{"formula": "C6H6 (Pbca, 250 K)", "source": "experimental", "elastic constant C66 [GPa]": 3.78}
{"formula": "GaN (P63mc, give or take 10)", "source": "experimental", "elastic constant C66 [GPa]": 123}
{"formula": "WSi2 (I4/mmm)", "source": "experimental", "elastic constant C66 [GPa]": 217.5}
{"formula": "GaS (P63/mmc)", "source": "experimental", "elastic constant C66 [GPa]": 44.3}